Sr₂PbO₄
Bandgap: 1.75 eV

SrSn(PO₄)₂
Bandgap: 3.76 eV

Ta₃Pb
Bandgap: 0 eV

Ta₇Fe₃B₈
Bandgap: 0 eV

PRhTa
Bandgap: 0 eV

BiTaO₄
Bandgap: 2.7 eV

TaV₂
Bandgap: 0 eV

LiNb0.55Ta0.45O3
Bandgap: 3.97 eV

Ta₂NiS₅
Bandgap: 0.27 eV

Ti₇₅Ta₂₅
Bandgap: 0 eV